The conduction band of Zn₃WN₄ lies about 4.0 eV above its valence band. W₃Re is a metal, with no band gap. Another example is magnesium wolframate, with a band gap of around 4.06 eV. Tungsten diselenide has a 1.2 eV band gap.